For InAs, $E_g$ = 0.36 eV. Nb₃As is metallic, so its energy gap is 0 eV. With an energy gap of 0.54 eV, In0.821Ga0.179As is a semiconductor. The energy gap in Rb₇NbAs₄ amounts to 1.8 eV.